Measured properties

As measured, BaSn(PO4)2 (C2/m) is found to have a unit cell of a = 8.214 Å, b = 5.246 Å, c = 7.894 Å.
As measured, C6H8N2O4 (P21/c, 180 K) is found to have a unit cell of a = 3.699 Å, b = 7.034 Å, c = 16.161 Å.
As measured, MgFe2O4 (Fd-3m) is found to have a unit cell of a = 8.36 Å, 10.43 Å³ per atom.
NiP4H24C6N2O16 (P21/c, 125 K) was studied experimentally, and its unit cell equals 8.15 Å³ per atom.
As measured, Tb3Ru2In4 (P-6, powder) is found to have a unit cell of a = 7.995 Å, c = 3.691 Å.
C18H11Br (P21/c, 293 K) was studied experimentally, and its unit cell equals a = 10.853 Å, b = 14.396 Å, c = 8.177 Å.
As measured, H3CN2O (C2/c, 295 K) is found to have a unit cell of 7.96 Å³ per atom.
As measured, YMnO3 (Pnma) is found to have a unit cell of a = 5.85 Å, b = 7.36 Å, c = 5.26 Å.